| Material | E_g (eV) |
|---|---|
| YbZnSn | 0 |
| YbAgGe | 0 |
| YbS | 1.0 |
| YbVO4 | 3.79 |